For Ho₂S₃, E_g = 2.58 eV. The valence and conduction bands of HoNi0.92Sb are separated by 0.15 eV.